Cs2AgTlCl6 has a 1.96 eV band gap. How wide is the band gap in AgYSiS4? It's around 3.18 eV. The band gap of KAg3Se2 is 1.0 eV. Take the band gap of AgInTe2 to be about 0.96 eV.